Reported measurements

## Co0.75Mn0.25Fe2O4 (Fd-3m)
Measured results
unit cell: a = 8.376 Å

## KGdTe4 (P4/nbm)
Measured results
unit cell: c = 8.676 Å

## NdPd2Si2 (I4/mmm, powder)
Measured results
unit cell: a = 4.203 Å, c = 9.891 Å

## Pt0.775Fe0.225 (Fm-3m)
Measured results
unit cell: a = 3.872 Å

## MgTeMoO6 (P21212)
Measured results
unit cell: a = 5.038 Å, b = 5.269 Å, c = 8.899 Å

## InC8NO8 (Pbcn, 100 K)
Measured results
unit cell: a = 9.601 Å, b = 9.034 Å, c = 11.178 Å, 13.47 Å³ per atom

## MgMn6Ge6 (P6/mmm, powder)
Measured results
unit cell: a = 5.203 Å, c = 8.091 Å

## RbTaO3 (Pm-3m, powder, 300 K)
Measured results
unit cell: a = 4.041 Å